With a bandgap of 4.1 eV, BaSiN2 is a wide-gap material. IrSiZr is a metal ($E_g$ = 0 eV). For SiSbTe3, the bandgap is 0.6 eV. TbCo9Si4 is a metal, with no bandgap.